The forbidden gap is 0 eV for MoVC, 0 eV for Mo3Al2C, 0 eV for Cr3C2, 4.94 eV for K2HC3N3O3, 0 eV for W2C and 0 eV for RbC8.